For BaHf0.331Zr0.669S3, the band gap is about 1.88 eV.

Ba2GdInSe5 possesses a band gap of 2.24 eV.

Barium iridium trioxide is known to have a band gap of 0.15 eV.

Another example is Ba3In2O6, with a band gap of 2.8 eV.

The conduction band of BaPrCuS3 lies about 2.1 eV above its valence band.

For NaBa4Ge3S10Cl, E_g = 3.49 eV.

Ba2WO5 is a wide-gap material whose band gap is approximately 3.9 eV.

It takes about 1.56 eV to lift an electron across the band gap of BaHgSe2.

Ba2SrSc2Cu2S2O5's band gap is 3.12 eV.

E_g(Ba2ThCu2S5) = 1.86 eV.